Band gap
- HoFeO₃: 2.07 eV
- CdSnO₃: 3.0 eV
- Li₂Co(WO₄)₂: 2.96 eV
- SnO₂: 3.6 eV
- Ti0.77Ge0.23O2: 3.03 eV
- AgInO₂: 1.92 eV